Values from experiment

compound, source, unit cell
ScRu (Pm-3m), lab-measured, a = 3.203 Å